Reported measurements

In the laboratory, Sr2CoSi2O7 (P-421m, for Co, 2.3 K) shows an ordered moment of 2.94 μB.